Band gap
- NaCu₂O₂: 2.25 eV
- Na₂BaSnS₄: 3.27 eV
- NaK₃Sn₃Se₈: 2.2 eV
- Cs₂NaScI₆: 3.1 eV
- NaMo₆S₈: 0 eV
- sodium stannate: 4.2 eV